Laboratory data

composition	unit cell (measured)
RbVCu2S4 (Ama2, 293 K)	a = 7.382 Å, b = 18.187 Å, c = 5.413 Å, 22.71 Å³ per atom
SmCuGe (P6/mmm)	a = 4.259 Å, c = 3.81 Å